ZrIr2 is a metallic conductor, and has no energy gap.

ZnIn2S4 (hexagonal) is known to have an energy gap of 2.29 eV.

Consider LiInSe2, which has an energy gap of 2.86 eV.

In3Ir has no energy gap: it is a metal.

In2Mo6Te6 is metallic, so its energy gap is 0 eV.

Eg(InN) = 0.7 eV.